EuCdGeSe4's band gap is 2.25 eV. The band gap is 2.52 eV in Cd4GeS6, against 0.22 eV in Cd0.2945Hg0.7055Te. CdTm2S4 (Eg = 2.4 eV) is a semiconductor. Cd0.99Be0.01Te is a semiconductor with a band gap of 1.53 eV. CdSe0.4Te0.6 has a band gap of approximately 1.4 eV.